formula	unit cell (lab-measured)
SnS1.44Se0.56 (P-3m1)	c = 5.94 Å
CoSn (P6/mmm, hexagonal CoSn-type kagome)	a = 5.27 Å, c = 4.25 Å
CaV4Cu3O12 (Im-3)	a = 7.28 Å, 9.7 Å³ per atom
YMg2 (P63/mmc)	a = 6.04 Å, c = 9.75 Å, 25.6 Å³ per atom